- CdS (F-43m, nanostructure, 295 K): Room-temperature (not low-temperature) saturation magnetization per gram of weakly ferromagnetic zinc blende CdS nanoparticles with 7.5 at.% Ni; the undoped particles are diamagnetic: value (measured) 931.2 1e-4 emu/g
- CdS (F-43m, nanostructure, 295 K): Room-temperature (not low-temperature) saturation magnetization per gram of weakly ferromagnetic zinc blende CdS nanoparticles with 2.5 at.% Ni; the undoped particles are diamagnetic: value (measured) 865.9 1e-4 emu/g